Sr2NiWO6 is a wide-gap material. Its band gap is around 3.17 eV. NiTa2 is a metal (E_g = 0 eV). The band gap of BaNi2As2 is 0 eV, as it is metallic. YNiGe3 has no band gap: it is a metal. NiNb2O6 is a semiconductor whose band gap is 2.2 eV. Ni0.5Zn0.5Fe2O4 has a 2.02 eV band gap.